Ga0.6In0.4Sb exhibits a bandgap of 0.4 eV. CePtIn is a metal, with no bandgap. LiInTe2 and InOOH have bandgaps of 1.5 and 3.7 eV, respectively. The bandgap of In2Te3 (1.0 eV) is narrower than that of GaInO3 (3.3 eV). The bandgap of InSb2S4Cl (1.8 eV) is narrower than that of LiInS2 (3.57 eV). InF3 (E_g = 8.2 eV) is an insulator. The bandgap in CuGa0.25In0.75Se2 amounts to about 1.13 eV.